Some typical values of the gap are 2.83 eV for Zn0.76Ga0.24N0.24O0.76, 0 eV for Mn3Ga, 0 eV for AuGa and 3.98 eV for Ga1.4In0.6O3.